Experimental results

When (NH4)2PdCl4 (P4/mmm, at 589 nm, along c) is measured, the refractive index is 1.549.